composition, source, value [degrees]
"SrTiO3 (Pm-3m, film): Mean out-of-phase octahedral tilt angle in the TiO2 planes of a (001) (SrTiO3)4/(CaTiO3)4 superlattice, about which the tilt varies sinusoidally through the layers (bulk SrTiO3 is untilted; measurement error about 2 degrees)", experimental, 6.34
"C2H8N2 (P21/c, 296 K): Monoclinic angle beta of 1,2-diaminoethane phase I-alpha (P21/c, Z=2, the form that also freezes at ambient pressure) under 0.15 GPa at 296 K", experimental, 115.2